Table 7. Band gap of some solids
Material	Eg (eV)
NbMg2	0
Mg2Cu	0
MgNi3C	0
MgSnN2	2.3